composition, source, value [GPa]
"LaCo5 (P6/mmm, hexagonal CaCu5-type): electronic topological transition, sign change of normal Hall coefficient from negative to positive", measured, 9.3
"V (Im-3m, polycrystal, 295 K): Highest pressure at which vanadium was still seen as undistorted bcc on room-temperature compression in NaCl; at higher pressure (64 GPa) the pattern is assigned to a rhombohedral R-3m distortion", measured, 53
"La3Ni2O7 (Cmcm, powder, bilayer Ruddlesden-Popper, 300 K): Amam to Fmmm", measured, 12.3
"MgCl2 (R-3m, powder, 295 K): Bulk modulus of the 1T (CdI2-type, P-3m1) phase that R-3m MgCl2 turns into above 0.7 GPa, referred to that onset pressure (±1.9 GPa, K' = 4.3). It is lower than the 38.5 ± 1.6 GPa (K' fixed at 4) fitted for the R-3m phase in the same work, but that rests on few points and the authors don't find the softening convincing", measured, 32.3
"SmFeO3 (Pnma, powder, orthorhombic perovskite): isostructural Pnma to Pnma transition, increasing pressure", measured, 41
"LaMnPO (P4/nmm, ZrCuSiAs type): antiferromagnetic insulator to antiferromagnetic metal", measured, 20
Al (Fm-3m): Pressure above which bcc Al appears on static compression (hcp to bcc step of the fcc-hcp-bcc sequence; hcp still seen at 380 GPa), measured, 360
"Mg3Bi2 (P-3m1, powder, trigonal CaAl2Si2-type to monoclinic C2/m, 300 K): P-3m1 to C2/m, onset on compression", measured, 4
"LaSe (Fm-3m, powder): Pressure at which rock-salt (B1) LaSe transforms to the CsCl-type (B2) structure on compression", measured, 19
"Li2IrO3 (Fddd, orthorhombic Fddd to dimerized monoclinic C2/c, 200 K): Fddd to C2/c at 200 K", measured, 2.6
"KIO3 (P1): Pressure at which triclinic (P1) KIO3 transforms on compression to its first high-pressure phase, rhombohedral R3 (the transition pressure is strongly influenced by shear stress)", measured, 7
"NiS (R3m): Volume response to hydrostatic pressure (not biaxial strain): zero-pressure bulk modulus -V dP/dV from a Birch-Murnaghan fit of the cell volume up to 34.7 GPa at room temperature; positive means the cell shrinks under pressure, and no phase transition occurs", measured, 111
"WS2 (P63/mmc, powder): Zero-pressure bulk modulus K0 = -V dP/dV of bulk 2H-WS2, the measured resistance of its cell volume to compression under pressure (ambient cell volume 107.45 cubic angstrom)", measured, 63
LuPO4 (I41/amd): Pressure at which zircon-type LuPO4 transforms reversibly to the scheelite structure on compression, measured, 19
"Xe (P63/mmc): Pressure at which the indirect band gap of solid Xe (hcp at this pressure), which narrows on compression, closes to zero and the insulator becomes a metal, from optical absorption (uncertainty 5 GPa)", measured, 132
"InHO2 (Pmn21, powder): Approximate pressure of the transition of InOOH from the distorted-rutile structure (Pmn21, low-pressure side) to the cubic pyrite-type structure (high-pressure side), seen in situ in high-pressure, high-temperature runs; the temperature is not stated", measured, 10